Ba4In8Sb16
Band-gap energy: 0.1 eV

Ba2YInTe5
Band-gap energy: 1.36 eV

TaIrSn
Band-gap energy: 2.4 eV

MoIr
Band-gap energy: 0 eV

Ti4Ir2O
Band-gap energy: 0 eV

B4Ir4Tm
Band-gap energy: 0 eV